Table 6. Bandgap of some solids
Material	$E_g$ (eV)
Gd2Ti2S2O5	1.88
Gd2Cl3	0.85
LaGdCuO4	1.8
Gd3Al5O12	5.87
Gd2Ti2O7	3.5
GdScS3	2.1
CaGdAlO4	4.5
GdCo9Si4	0
Gd2O3	5.3
Rb2Gd4Cu4S9	1.94